For Ga0.51In0.49P, the forbidden gap is 1.9 eV.

It takes 0.73 eV to lift an electron across the forbidden gap of LaCd3P3.